What is the band gap of RuW? It has none, as it is a metal.

BiRu is a metal, with no band gap.

For ruthenium diboride, the band gap is zero.

Ru2Ge3 (high-temperature) has a 0.34 eV band gap.

LuRu2 is a metal, with no band gap.

RuGa2's band gap is 0.42 eV.